The band gap is 3.4 eV for MnCN2, 0 eV for MnAs, 0.6 eV for Mn4Si7, 1.28 eV for Li2MnSn3S8, 0.68 eV for EuMn2P2 and 0.28 eV for MnP4 (C2/c).